It takes approximately 0.47 eV to lift an electron across the band gap of NaSbTe2. The conduction band of Pb5Sb4S11 lies around 1.32 eV above its valence band. For LaVSb3, the band gap is zero. With a band gap of approximately 0.82 eV, NaSb is a semiconductor. Ba2GdSbO6's band gap is approximately 4.46 eV. The conduction band of Ca6Sb0.94Bi1.06N2 lies approximately 1.1 eV above its valence band.